[measured] CaRu2Zn10 (P42/nnm): unit cell = a = 8.947 Å, c = 5.184 Å
[measured] Ce2CoIn8 (P4/mmm, polycrystal, 295 K): unit cell = a = 4.64 Å
[measured] BaPtSi3 (I4mm, powder): unit cell = c = 10.013 Å
[measured] BaNaP3H6O12 (P-1): unit cell = 11.88 Å³ per atom
[measured] C2Se3N2 (Pnma): unit cell = a = 10.14 Å, b = 13.451 Å, c = 4.514 Å, 21.99 Å³ per atom
[measured] Rb2BiI5O15 (Aem2, 298 K): unit cell = a = 8.226 Å, b = 23.54 Å, c = 8.254 Å, 17.37 Å³ per atom
[measured] CaGe2Au2 (I4/mmm): unit cell = a = 4.43 Å, c = 10.23 Å, 20.08 Å³ per atom
[measured] NaZnP (P4/nmm): unit cell = a = 4.066 Å
[measured] NiAg2H30C4N10O10 (P21/c, 293 K): unit cell = 8.85 Å³ per atom
[measured] LuBRh3 (Pm-3m): unit cell = a = 4.137 Å, 14.16 Å³ per atom
[measured] RbSmO2 (R-3m): unit cell = a = 3.595 Å, c = 19.55 Å, 18.23 Å³ per atom
[measured] Nb0.6Ta0.4Se2 (P63/mmc): unit cell = a = 3.44 Å, c = 12.63 Å
[measured] Sm2O3 (I213): unit cell = a = 10.93 Å, 16.32 Å³ per atom
[measured] Re0.1Rh0.9 (Fm-3m): unit cell = a = 3.81 Å
[measured] H3CN2O (C2/c, 295 K): unit cell = 8.13 Å³ per atom
[measured] RbLiCrO4 (P63): unit cell = a = 5.471 Å, c = 9.14 Å, 16.92 Å³ per atom
[measured] Sr2Fe2O5 (Pbcm, 100 K): unit cell = b = 11.346 Å
[measured] La2Si3Ni (P6/mmm): unit cell = a = 4.069 Å
[measured] Tb3Ru2In4 (P-6, powder): unit cell = a = 7.995 Å, c = 3.691 Å
[measured] Tb2Tl (P63/mmc): unit cell = a = 5.365 Å, c = 6.694 Å, 27.81 Å³ per atom
[measured] Cs2NaScI6 (Fm-3m, 298 K): unit cell = a = 11.917 Å
[measured] InP (P63mc, nanostructure): unit cell = a = 4.142 Å, c = 6.801 Å
[measured] CsNdHgSe3 (Cmcm, 153 K): unit cell = a = 4.32 Å, b = 15.777 Å, c = 11.198 Å, 31.80 Å³ per atom
[measured] ErGe2Ir (Immm): unit cell = a = 4.206 Å, b = 8.854 Å, c = 15.836 Å, 18.43 Å³ per atom
[measured] Nd2BiN (P4/nmm): unit cell = a = 4.681 Å, c = 9.211 Å
[measured] H5C3N2ClO (P21/c, 173 K): unit cell = 10.48 Å³ per atom
[measured] MgCrFeO4 (Fd-3m, 295 K): unit cell = a = 8.361 Å
[measured] HgBr2 (Cmc21): unit cell = a = 4.628 Å, b = 6.802 Å, c = 12.476 Å, 32.73 Å³ per atom
[measured] Ca3.29La0.71Bi3 (I-43d, cubic anti-Th3P4, 200 K): unit cell = a = 9.665 Å
[measured] Zn4B6SeO12 (I-43m, 300 K): unit cell = a = 7.683 Å, 9.86 Å³ per atom
[measured] BaTb2PdO5 (P4/mbm): unit cell = a = 6.575 Å, c = 5.856 Å, 14.06 Å³ per atom
[measured] ScClO (Pmmn, 295 K): unit cell = b = 3.96 Å